With an energy gap of 2.03 eV, Hg2TeBr3 is a semiconductor. BaTeO3 (P21/m) has an energy gap of 3.7 eV. Sc6OsTe2 is metallic, so its energy gap is 0 eV. $E_g$(AgGaTe2) = 1.32 eV.